Measured properties

- LuNi2 (F-43m, polycrystal, calorimetric): Debye temperature (measured) 278 K
- SrMoO3 (Pm-3m, polycrystal, 89% dense, elastic): Debye temperature (measured) 510 K
- Ta2Se (P4/nmm, ceramic, layered tetragonal, tP6, calorimetric): Debye temperature (measured) 271 K
- Tb (P63/mmc, elastic, 295 K): Debye temperature (measured) 176.6 K
- SrRu2As2 (I4/mmm, ceramic, ThCr2Si2-type tetragonal, calorimetric): Debye temperature (measured) 271 K
- BaFe2As2 (I4/mmm, in the antiferromagnetic phase, from the low-temperature heat capacity, on a single crystal): Debye temperature (measured) 297 K
- CuCl (F-43m, calorimetric): Debye temperature (measured) 179.3 K
- ZrCoSb (F-43m, polycrystal, 96% dense, elastic): Debye temperature (measured) 376 K
- Mg (P63/mmc): Debye temperature (measured) 400 K
- YNi2B2C (I4/mmm, calorimetric): Debye temperature (measured) 490 K
- LaPt0.88Si1.12 (I41md, tetragonal LaPtSi-type, calorimetric): Debye temperature (measured) 259 K
- PdSn4 (Ccce, orthorhombic Ccca, calorimetric): Debye temperature (measured) 206 K
- BaMoO4 (I41/a, calorimetric): Debye temperature (measured) 295 K
- NbC (Fm-3m, calorimetric): Debye temperature (measured) 790 K
- Fe0.405Ni0.595 (Fm-3m, elastic): Debye temperature (measured) 458 K
- BaCu2SnSe4 (Ama2, polycrystal, calorimetric): Debye temperature (measured) 210 K